With a band gap of 3.71 eV, H₄Pb₃C₄Br₄O₄ is a wide-gap material. The conduction band of Pb₉Sb₂₂S₄₂ lies around 1.48 eV above its valence band. CsPbBr2.7Cl0.3 is a semiconductor whose band gap is 2.36 eV. PbSbO₂Br ($E_g$ = 2.67 eV) is a semiconductor.